- ZnCo3N (Pm-3m, film): Magnetic ordering temperature of Co3ZnN, below which the Co spins order as a canted antiferromagnet or ferrimagnet with a small net moment (not a full ferromagnet; some spin-glass character is possible): value (measured) 25 K
- TePb (Fm-3m): Ferroelectric ordering (cubic to rhombohedral) temperature of PbTe with about 18% of the Te replaced by S, the approximate maximum over S content; pure PbTe does not order: value (measured) 80 K
- Eu(ZnSi)2 (I4/mmm): Néel temperature (antiferromagnetic order of Eu, canted below about 10 K) of unsubstituted EuZn2Si2, the x = 0 end of EuZn2(Si1-xGex)2: value (measured) 16 K
- Na (Im-3m): Temperature at which the hcp fraction of low-temperature Na martensite reverts to bcc on heating at ambient pressure (middle of the 50 to 80 K range seen in experiments): value (measured) 65 K
- Sr2Cr3(AsO)2 (I4/mmm, powder): Néel temperature of the Cr in the Cr2As2 layers, below which they have checkerboard antiferromagnetic order within a layer, parallel between layers: value (measured) 600 K
- Ba(MnAs)2 (I4/mmm): Néel temperature of the G-type (checkerboard) antiferromagnetic order of the Mn spins, above which the crystal is paramagnetic: value (measured) 618 K
- Cr2CdSe4 (Fd-3m, polycrystal): Ferromagnetic Curie temperature of CdCr2Se4 with 10% of the Cd replaced by In (Cd0.9In0.1Cr2Se4), lowered from 130 K in the undoped compound: value (measured) 114 K
- SrFeO2 (P4/mmm, powder): Néel temperature of SrFeO2, below which the Fe spins order as a G-type antiferromagnet (propagation vector (1/2,1/2,1/2): neighbours antiparallel both within each FeO2 plane and between planes, moments perpendicular to c): value (measured) 473 K
- FeCo2Ge (Fm-3m, polycrystal): Ferromagnetic Curie temperature of the cubic Heusler solid solution Co2-xMnxFeGe with half the Co replaced by Mn (x = 1); 981 K is listed without Mn: value (measured) 653 K
- SrFeO3 (Pm-3m): Néel temperature of G-type antiferromagnetic order when all Fe in SrFeO3 is replaced by Mn (cubic SrMnO3), against 134 K for the helical order of SrFeO3: value (measured) 233 K
- Fe2B (I4/mcm): Ferromagnetic Curie temperature of unsubstituted Fe2B (x = 0), from which it falls monotonically with Co content x in (Fe1-xCox)2B: value (measured) 1015 K
- TiPt (Pmma, polycrystal): Martensite start temperature Ms of equiatomic TiPt: on cooling at 10 K/min, the high-temperature CsCl-type (B2) phase begins to transform to the orthorhombic Pmma (B19) phase, which is the stable one below (a transition temperature, not an enthalpy): value (measured) 1300 K
- GeRh (Pnma, polycrystal): Temperature at which metastable B20 (P2_13) RhGe reverts exothermically, on heating at ambient pressure, to MnP-type (Pnma) RhGe together with some Rh17Ge22 and Rh5Ge3. Heat is released, so B20 lies higher in enthalpy; this is not an equilibrium transition temperature: value (measured) 710 K
- BaTiO3 (P4mm): Temperature of the orthorhombic to tetragonal ferroelectric transition (on heating) with 5% of Ba replaced by Pb, down from 291 K for pure BaTiO3 in the same study: value (measured) 252 K
- SrMnO3 (P63/mmc, 4-layer polytype, powder): Néel temperature (antiferromagnetic order) of 4H Sr0.5Ba0.5MnO3, in which 50% of the Sr is replaced by Ba: value (measured) 250 K
- MnO2 (I4/m, nanostructure): Néel temperature (about 13 K) of antiferromagnetic order with a weak parasitic ferromagnetic component in oxygen-deficient α-MnO2 nanowires, about 10 K below that of a bulk single crystal: value (measured) 13 K
- Ca(FeAs)2 (I4/mmm): Temperature of the coupled antiferromagnetic (spin-density-wave) and tetragonal-to-orthorhombic transition with 1.5% of the Fe in CaFe2As2 replaced by Ru, down from 163 K undoped: value (measured) 139 K
- Sr(MnAs)2 (P-3m1): Néel temperature of SrMn2As2, from the paramagnetic state to antiferromagnetic order with the Mn moments in the ab plane; uncertainty 2 K: value (measured) 120 K
- GdTiO3 (Pnma, film, 15 nm): Ferrimagnetic Curie temperature of a 15 nm GdTiO3 film (bulk: 32-34 K): value (measured) 31.8 K
- EuO (Fm-3m): Ferromagnetic Curie temperature of Eu1-xBaxO with x = 0.124 of the Eu replaced by Ba (pure EuO: 69 K): value (measured) 57.5 K
- Al(FeB)2 (Cmmm, powder): Curie temperature of the ferromagnetic component with Mn on 30% of the Fe sites, down from 292.4 K without Mn: value (measured) 183.16 K
- KMnF3 (Pm-3m, powder): Neel temperature, below which the Mn spins order as a collinear G-type antiferromagnet (nearest Mn neighbours antiparallel), measured on cooling; at this temperature the cubic perovskite has slight tetragonal octahedral tilts: value (measured) 86.8 K
- Ni2GeO4 (Fd-3m): Upper Néel temperature TN1, below which the kagome (111) planes of Ni order ferromagnetically within a plane and antiferromagnetically between planes, k = (1/2,1/2,1/2), while the triangular-plane spins stay disordered: value (measured) 12.1 K
- NiPS3 (C2/m): Néel temperature (in-plane zigzag antiferromagnetic order) of a thick, bulk-like NiPS3 flake, the reference for few-layer sheets: value (measured) 157 K